Going from MoH2Te2O8 to alane (AlH3), the bandgap rises from 3.39 eV to 3.72 eV. Consider naphthalene, which has a bandgap of approximately 5.0 eV. LaFeSiH is a metal (E_g = 0 eV). The accepted value for the bandgap of benzene (C6H6) is 8.0 eV. The bandgap of H2 is about 15.0 eV.